composition & method & unit cell \\
\hline
NH5PO3F (P-1) & experiment & 9.12 Å³ per atom \\